Table 6. Forbidden gap of some solids
Material	$E_g$ (eV)
RbCaF3	10.9
Rb2SnCl6	4.42
Cd2Re2O7	0
ReSeS	1.39